Ga0.877In0.123As0.112Sb0.888 (E_g = 0.58 eV) is a semiconductor. Consider Ga0.2In0.8P, which has a band gap of 1.54 eV. Hexaindium heptasulfide is a semiconductor with a band gap of about 0.64 eV. Take the band gap of Sr2TaInO6 to be 3.84 eV.